[experimental] SnPd2 (Pnma, polycrystal): Au content up to which Pd2Sn is seen to keep its orthorhombic Co2Si structure at 800 °C (solid solubility, at least this much, as a share of all atoms); Au replaces both Pd and Sn, with Sn falling from 33 to 31 at.%: value = 7 at.% Au